The band gap of Ba2TeO is 2.93 eV.

Lithium ruthenate is a narrow-gap material with a band gap of approximately 0.11 eV.

Yttrium phosphate has a 8.1 eV band gap.

Ba3GeO is known to have a band gap of around 0.58 eV.